Tl₆SI₄ is a semiconductor with a band gap of 2.04 eV. Take the band gap of Tl₂GeS₃ to be 2.3 eV. Cerium monosulfide (CeS) is a metallic conductor, and has no band gap. SnC₂(SN)₂ is known to have a band gap of approximately 3.37 eV.